composition, source, unit cell
Pt3Pb (Pm-3m), measured, "a = 4.058 Å, 16.71 Å³ per atom"
"C20H14N6PdS4 (P-1, 293 K)", measured, 12.25 Å³ per atom
"Pd (Fm-3m, face-centred cubic, 300 K)", measured, a = 3.888 Å
"GdFeSi (P4/nmm, polycrystal)", measured, "a = 4.007 Å, c = 6.806 Å"
MnTe (P63/mmc), measured, "a = 4.155 Å, c = 6.711 Å, 25.08 Å³ per atom"
"LaMnO3 (Pnma, orthorhombic perovskite, O' phase, Pbnm setting, 300 K)", measured, "a = 5.538 Å, b = 5.748 Å, c = 7.695 Å"
"MoH8C6N4O5 (P21/c, 173 K)", measured, 10.92 Å³ per atom
"C5S3N5Cl (P21/c, 293 K)", measured, 16.60 Å³ per atom
InFeBr3 (Pnma), measured, "a = 9.348 Å, b = 3.943 Å, c = 15.141 Å"
"Sr0.99La0.01CuO2 (Cmcm, 300 K)", measured, "a = 3.576 Å, b = 16.327 Å, c = 3.916 Å"
"CuGaCr4S8 (F-43m, powder, A-site-ordered spinel (breathing pyrochlore), 300 K)", measured, a = 9.92 Å
C12H20Cl8N2Ni3O2 (P-1), measured, 12.25 Å³ per atom